composition, source, value [K]
"FePSe3 (R-3, powder): Neel temperature (zigzag antiferromagnetic order, moments along c) of R-3 FePSe3 under 1.2 GPa of hydrostatic pressure, approximate; up from literature values of 108-119 K at ambient pressure", experimental, 128
"Cr (Im-3m): Néel temperature (commensurate antiferromagnetic order) of Cr with 10.2 at.% Fe, lowered from 311 K in pure Cr", experimental, 153
"CaTi4(CuO4)3 (Im-3, powder): Absolute value of the antiferromagnetic (negative) Curie-Weiss temperature of CaCu3Ti4O12 with 0.5% of the Ti replaced by Fe; undoped ceramics give 34.6 to 40.9 K depending on tempering time", experimental, 40.7
"Mo3Se4 (R-3): Superconducting transition temperature (the temperature itself, not a shift): the highest reached in the solid solution Mo6Se8-xIx, 0 < x < 2, where iodine replaces Se on the threefold-axis site. Tc rises with iodine substitution up to this value; the x of the maximum is not stated in the text", experimental, 7.6